The band gap is 0 eV for MoAl3, 0 eV for Mo4P3, 1.1 eV for molybdenum diselenide, 0 eV for molybdenum diboride (MoB2), 3.39 eV for MoH2Te2O8 and 1.4 eV for MoWS4.